## PdPbO2 (Imma)
Measured results
unit cell: a = 5.463 Å, b = 9.46 Å, c = 4.66 Å, 15.05 Å³ per atom

## TlCu2O2 (Imma)
Measured results
unit cell: a = 5.525 Å, b = 6.052 Å, c = 8.964 Å, 14.99 Å³ per atom

## Li2V18O39 (C2/m, 293 K)
Measured results
unit cell: 11.38 Å³ per atom

## C10H4BrO (P21/c, 300 K)
Measured results
unit cell: 11.60 Å³ per atom

## CrSb (P63/mmc, 120 K)
Measured results
unit cell: a = 4.117 Å, c = 5.434 Å

## EuCl2 (Pnma, powder)
Measured results
unit cell: b = 4.501 Å

## RbFe2As2 (I4/mmm, powder, tetragonal ThCr2Si2 type, 300 K)
Measured results
unit cell: a = 3.871 Å, c = 14.464 Å

## CuIr2S4 (Fd-3m, powder, cubic spinel (Phase I), 300 K)
Measured results
unit cell: a = 9.868 Å

## CsPrCdTe3 (Cmcm, 293 K)
Measured results
unit cell: a = 4.594 Å, b = 16.77 Å, c = 12.023 Å, 38.59 Å³ per atom

## SnH14C6N8Cl2 (P21/c, 293 K)
Measured results
unit cell: 11.27 Å³ per atom

## C34H28N4 (C2/m, 296 K)
Measured results
unit cell: c = 12.88 Å

## Bi0.5Na0.5Ti0.4Zr0.6O3 (Pnma, 295 K)
Measured results
unit cell: a = 5.675 Å, b = 8.019 Å, c = 5.622 Å

## CsAs (P-62m)
Measured results
unit cell: a = 12.197 Å, c = 10.463 Å, 37.44 Å³ per atom

## NaZn2P2HO8 (P-1, 297 K)
Measured results
unit cell: 12.90 Å³ per atom

## LaInCu (P-62m)
Measured results
unit cell: a = 7.55 Å, c = 4.28 Å

## ThGeO4 (I41/amd, powder)
Measured results
unit cell: a = 7.24 Å, c = 6.542 Å

## Co2SiP4O14 (C2/c, 293 K)
Measured results
unit cell: 11.89 Å³ per atom

## ScV0.6P0.4O4 (I41/amd)
Measured results
unit cell: a = 6.688 Å, c = 5.992 Å

## DyAl2 (Fd-3m, powder)
Measured results
unit cell: a = 7.835 Å

## Li2CuSn (F-43m, powder)
Measured results
unit cell: a = 6.282 Å

## LiB3O5 (Pna21, 173 K)
Measured results
unit cell: a = 8.444 Å, b = 7.377 Å, c = 5.189 Å, 8.98 Å³ per atom

## N2H12CuC5O4 (P-1, 123 K)
Measured results
unit cell: 8.57 Å³ per atom

## Al3Ta (I4/mmm)
Measured results
unit cell: a = 3.842 Å, c = 8.553 Å

## SrTl (Pm-3m)
Measured results
unit cell: a = 4.038 Å, 32.92 Å³ per atom

## Al0.922Ge0.104Ni0.974 (Pm-3m)
Measured results
unit cell: a = 2.887 Å

## Sr3Sc2Cu2S2O5 (I4/mmm)
Measured results
unit cell: a = 4.076 Å, c = 25.985 Å, 15.42 Å³ per atom

## Sr2CaMoO6 (P21/c, powder, 295 K)
Measured results
unit cell: a = 5.762 Å

## AlPO4 (Pccm, 1 K)
Measured results
unit cell: a = 4.89 Å, b = 10.979 Å, c = 9.068 Å, 13.53 Å³ per atom

## BaLiB9O15 (R-3c)
Measured results
unit cell: a = 10.982 Å, c = 17.067 Å, 11.43 Å³ per atom

## Li4TaNb3O12 (R3c)
Measured results
unit cell: a = 5.152 Å, c = 13.815 Å

## Fe0.981Si1.747Al0.253 (P4/mmm)
Measured results
unit cell: a = 2.717 Å, c = 5.215 Å

## Zr3Ir (I-42m)
Measured results
unit cell: a = 10.788 Å, c = 5.662 Å, 20.59 Å³ per atom